Energy gap
- tetraindium triselenide: 0.65 eV
- CeSbSe2O: 0.6 eV